Reported measurements

[experimental] CeB6 (Pm-3m, 100 K): unit cell = a = 4.137 Å, 10.11 Å³ per atom